What is the bandgap of MoIr? It has none, as it is a metal. Bi2Mo0.94W0.06O6 (E_g = 2.56 eV) is a semiconductor.